E_g(Bi4Br3IO4) = 2.02 eV. Bi2W2O9 possesses a forbidden gap of about 3.0 eV. BaSrInO3F is known to have a forbidden gap of 4.08 eV. The forbidden gap is 4.7 eV in LiTaO3, against 2.82 eV in CrTaO4. Another example is LiB3O5, with a forbidden gap of approximately 7.78 eV.